| Compound | $E_g$ (eV) |
|---|---|
| RbPb2Br4I | 2.94 |
| Rb2TeBr6 | 2.19 |
| Pb3.0SBr1.2I2.8 | 2.26 |
| CrBr3 | 1.48 |